With a forbidden gap of around 2.03 eV, GaP0.5As0.5 is a semiconductor. LiGa2Rh has no forbidden gap: it is a metal.